- HoScO3 (Pnma, film, ellipsometry): band gap (measured) 6.0 eV
- In0.12Ga0.88N (F-43m, spectroscopic ellipsometry): band gap (measured) 2.6 eV